CrCl3 is a semiconductor with a band gap of 3.0 eV.

CrSb2 has a band gap of around 0.16 eV.

It takes 3.28 eV to lift an electron across the band gap of DyCrO3.

Consider CrBr3, which has a band gap of 1.48 eV.

PtCo is a metal, with no band gap.

SrCo2Al9 has no band gap: it is a metal.